Zirconium dodecaboride has a bandgap of 0 eV. It is a metal. Iron monoboride is metallic, so its bandgap is 0 eV. With a bandgap of 1.96 eV, Ga0.997B0.003Se is a semiconductor. Trinickel boride (Ni3B) is a metal ($E_g$ = 0 eV). Nb5SiB2 has a bandgap of 0 eV. It is a metal. BiB2O4F has a 4.43 eV bandgap.